The bandgap of Cu6Ge6O24H12 is around 3.76 eV.

How wide is the bandgap in H2? It's 15.0 eV.

What is the bandgap of Ba1.812H2.618Br? It is 3.1 eV.

VH0.5 is a metal (E_g = 0 eV).